Bandgap
- Na8Pb2(Ge2S6)2: 2.43 eV
- Sr2F2Bi0.667S2: 1.85 eV
- In6S7: 0.64 eV
- AgTlS2: 1.1 eV